The band gap of LaRhSn is 0 eV, as it is metallic.

Take the band gap of La2CaB10O19 to be 8.3 eV.

The valence and conduction bands of LaN5Si3 are separated by 4.5 eV.

The accepted value for the band gap of NaLa(WO4)2 is about 4.07 eV.